Table 5. Bandgap of some solids
Material	Eg (eV)
Ba1.812H2.618Br	3.1
CuSe3Br	2.0
NaBr	7.5
CsPbBr1.5Cl1.5	2.72
BiOBr0.875I0.125	2.0
RbBr	7.4
Cs3Sb2Br9	2.36
RbPb2Br5	3.51
CsBr	7.3
Te2Br	0.6